composition, source, value [reciprocal lattice units]
"Hf(MnSn)6 (P6/mmm, powder, 2 K): Component qz of the magnetic propagation vector (0,0,qz) of the Mn helix at 2 K, where 0.5 would be the collinear + + - - antiferromagnetic stacking of Mn planes", measured, 0.481